SrZnGeS4
Bandgap: 3.63 eV

BaZnBO3F
Bandgap: 5.56 eV

ZnSnP2 (chalcopyrite)
Bandgap: 1.66 eV

Gd2TiZnO6
Bandgap: 3.8 eV